| Material | Band gap (eV) |
|---|---|
| CuGa₃S₅ | 2.4 |
| SrLaCuS₃ | 1.86 |